Measured properties

BeTe (F-43m): Volume of compressed zinc-blende BeTe at the pressure-induced transition to the NiAs structure, as a fraction of its zero-pressure volume (Vt/V0) | lab-measured | value 0.715 1
CuI (F-43m, 120 K): Mode Grüneisen parameter of the zone-centre LO phonon at 120 K, -dln(frequency)/dln(V) (positive means the mode stiffens under pressure), from hydrostatic pressure shifts and a temperature-dependent bulk modulus from earlier work | lab-measured | value 1.7 1
ZrSiO4 (I41/amd, 296 K): Pressure derivative of the isothermal bulk modulus, dK/dP at zero pressure, from a third-order Birch-Murnaghan fit to volumes up to 8.47 GPa at room temperature (positive: stiffens from K0 = 224.9 GPa; uncertainty 0.30) | lab-measured | value 4.76 1
BaO2 (I4/mmm, powder, 295 K): Mode Grüneisen parameter (B/ω)(dω/dP) at zero pressure of the A1g O-O stretching mode (843 cm-1) of tetragonal BaO2, using the measured B = 105 GPa; positive means stiffening under compression | lab-measured | value 0.6 1
Zr (P63/mmc, polycrystal): Axial ratio c/a of hcp Zr with 50 at.% of the Zr replaced by Ti, the minimum across the Zr-Ti series, down from 1.594 in pure Zr (pure Ti: 1.587) | lab-measured | value 1.578 1
C (P63/mmc, monolayer, graphene monolayer): dimensionless shear deformation potential beta of the E2g phonon (G peak splitting per shear strain e_ll-e_tt, over zero-strain frequency) | lab-measured | value 0.99 1
TiO2 (P42/mnm, in the basal plane): Approximate static relative permittivity of TiO2 in the anatase phase (instead of rutile), electric field perpendicular to the c axis; the value itself, not a difference, quoted to two figures | lab-measured | value 45 1
Eu2O3 (Ia-3, nanostructure, cubic C-type): B0', third-order Birch-Murnaghan | lab-measured | value 5.3 1
CaF2 (Fm-3m, powder, 300 K): Ratio of the zero-pressure volume of cotunnite (Pnma) CaF2 to that of fluorite CaF2, V0(Pnma)/V0(fluorite), the Pnma volume extrapolated by a Birch-Murnaghan fit with K0' fixed at 4.7 (uncertainty 0.01; below 1 means Pnma is denser) | lab-measured | value 0.94 1
Si (Fd-3m): Mode Grüneisen parameter γ = -dlnω/dlnV of the zone-boundary transverse acoustic phonon TA(X) of Si under hydrostatic pressure; negative means the mode softens under compression | lab-measured | value -1.4 1
TeO2 (P43212): Photoelastic constant p12 of paratellurite: change of the inverse optical (electronic) permittivity along a, Δ(1/n_o²), per unit tensile strain along the perpendicular in-plane axis b, other strains zero. Positive means the permittivity falls under tension. Biaxial (001) strain acts on the in-plane component through p11 + p12, plus p13 times any strain along c | lab-measured | value 0.187 1
Mg0.975Al0.102Si0.922O2.974 (Pnma, doped, orthorhombic distorted perovskite, 300 K): K'T0, BM3 fit | lab-measured | value 3.96 1